| compound | value [GPa], measured |
|---|---|
| K (Im-3m): Pressure at which potassium transforms from bcc (cI2) to fcc (cF4) on compression; fcc is the stable phase above it | 11.6 |
| Eu (Im-3m, bcc, 300 K): bcc to hcp | 12 |
| HgSe (F-43m): Approximate pressure at which semimetallic zinc blende HgSe transforms to the semiconducting trigonal cinnabar structure (P3121/P3221) on compression, seen as a jump in conductivity | 1.5 |
| Cr2Mo3O12 (P21/c, powder, monoclinic P2_1/a (alpha)): subtle alpha to gamma transition, both P2_1/a | 3.5 |
| Ca2N (R-3m, powder, 295 K): Zero-pressure bulk modulus B0 = -V dP/dV of layered R-3m Ca2N, from a third-order Birch-Murnaghan fit to the fall of volume with pressure at room temperature (uncertainty 3.9 GPa; fitted V0 = 72.1 A^3 per formula unit) | 48.9 |